Table 6. Band gap of some solids
Material	Eg (eV)
Bi2TeO5	3.21
Sr3BiN	0.89
Bi2CrO6	2.05
BiSCl	1.89
SrBi2Nb2O9	3.43
BaBiSe3	0.9
BiTeCl	0.7
BiZn2VO6	2.4
AgBiTe2	0.3
Bi4B2O9	3.02